Al₂Y
Energy gap: 0 eV

Y₂AlGe₃
Energy gap: 0 eV

FeGa2.466Al0.534
Energy gap: 0.35 eV

CuAl0.75Ga0.25O2
Energy gap: 3.17 eV

CuAl0.5Ga0.5Se2
Energy gap: 2.21 eV

zirconium dialuminide
Energy gap: 0 eV

Cu1.1Al0.9Se1.9
Energy gap: 2.61 eV

YbAlB₄
Energy gap: 0 eV

Mo₂Ti₂AlC₃
Energy gap: 0 eV

PdAuScAl
Energy gap: 0 eV